LaRu₂
Band gap: 0 eV

LaOs₄Sb₁₂
Band gap: 0 eV

LaRu₄P₁₂
Band gap: 0 eV

LaGaS₂O
Band gap: 3.0 eV

LaBe₁₃
Band gap: 0 eV

LaRhP
Band gap: 0 eV

LaY
Band gap: 0 eV

La₃Tl
Band gap: 0 eV

LaOs₂
Band gap: 0 eV

La₂O₃
Band gap: 6.0 eV